What is the band gap of Bi₂BrIO₂? It is around 1.86 eV.

For Si₄Al₂O₂N₆, Eg = 6.2 eV.

It takes 2.2 eV to lift an electron across the band gap of HgO.

Gd₂TiZnO₆ is a wide-gap material. Its band gap is 3.8 eV.